Table 7. Band gap of some solids
Material	$E_g$ (eV)
SnSe0.67S0.3I0.03	0.97
La2Co2Se2O3	1.4
copper germanium selenide (Cu2GeSe3)	0.78
palladium(II) selenide	0.2
InSb2Se4Br	1.35
Na0.2K0.8AsSe2	2.07
Cd0.56Mg0.44Se	2.7
tetraindium triselenide	0.65
LaSeF (P4/nmm)	2.2
zirconium diselenide	1.2